Na6Si3S8O
Forbidden gap: 3.57 eV

La3TaO7
Forbidden gap: 4.6 eV

TiSnO3
Forbidden gap: 1.82 eV

C18H14N2O2S2
Forbidden gap: 2.46 eV

LaSO
Forbidden gap: 2.56 eV

La4Se3O4
Forbidden gap: 1.89 eV

Bi2CrO6
Forbidden gap: 2.05 eV

Li3TaO4
Forbidden gap: 4.65 eV

FeCr2O4
Forbidden gap: 2.5 eV

Si4Al2O2N6
Forbidden gap: 6.2 eV